Ba₂ScTaO₆
Band gap: 4.66 eV

Ca0.95Mn0.05MoO4
Band gap: 3.76 eV

Lu₂Si₂O₇
Band gap: 7.15 eV

CsTe₂O₆
Band gap: 1.36 eV

BiB₂O₄(OH)
Band gap: 4.28 eV

K₃Ta₃B₂O₁₂
Band gap: 4.0 eV